Ag1.5Cu1.5PS4 possesses a gap of around 2.37 eV. CdSiP2 is known to have a gap of 2.2 eV. YOs4P12 has no gap: it is a metal. KP15 is a semiconductor. Its gap is 1.8 eV.